| Compound | Band gap (eV) |
|---|---|
| EuAuIn | 0 |
| EuErCuS3 | 1.93 |